SnTe(PbSe)4 is a narrow-gap material. Its band gap is around 0.14 eV.

The valence and conduction bands of CdSnO3 are separated by 3.0 eV.